The valence and conduction bands of InBr are separated by 2.13 eV. $E_g$(TiOBr) = 1.65 eV. The band gap is 4.39 eV in CuAlBr3Cl, against 2.71 eV in CsSnCl2.7Br0.3.